Reported measurements

## C3H5O6N5 (P-1, 173 K)
Measured results
unit cell: 9.84 Å³ per atom